CsZnYSe3 exhibits a bandgap of around 2.41 eV. Eg(La3Se4Cl) = 1.75 eV. For ZnSe0.5Te0.5, the bandgap is about 2.3 eV. Germanium diselenide (GeSe2) is known to have a bandgap of approximately 2.5 eV. CsCu5Se3 is known to have a bandgap of 1.4 eV. Na4MgGe2Se6 has a 2.53 eV bandgap. Eg(Na2In2GeSe6) = 2.47 eV. With a bandgap of 0.91 eV, SnS0.3Se0.7 is a semiconductor. CsZnErSe3 is known to have a bandgap of 2.63 eV. In2FeS3.6Se0.4 has a 1.33 eV bandgap.